SrLiAl₃N₄ has a band gap of 4.7 eV. BaSrTa₂(NO₂)₂ is a semiconductor with a band gap of 1.95 eV. SrFe₂P₂ is a metal (E_g = 0 eV). Lithium strontium hexafluoroaluminate (LiSrAlF₆) has a 10.4 eV band gap. Another example is tristrontium magnesium disilicate (Sr₃MgSi₂O₈), with a band gap of 5.96 eV. E_g(Sr0.95La0.05TiO3) = 3.02 eV.